GeS0.15Se0.85 has a band gap of about 1.21 eV.

Another example is BaSnS₂, with a band gap of 2.4 eV.